Forbidden gap
- Bi2W2O9: 3.0 eV
- CsBi4Te6: 0.1 eV
- Bi2Mo3O12: 2.88 eV
- PbBi2O6: 1.92 eV
- BiGaTeO6: 3.49 eV
- BaBi4Ti4O15: 3.3 eV
- BiTeI: 0.38 eV
- PbBiO2Cl: 2.55 eV
- AgBiSe2: 0.6 eV
- Tl3Bi3(PS4)4: 1.88 eV